Pb2.2Sn0.8O4 is characterized by an energy gap of 2.5 eV. Pb0.1Cd0.9I2 is a semiconductor with an energy gap of 2.96 eV.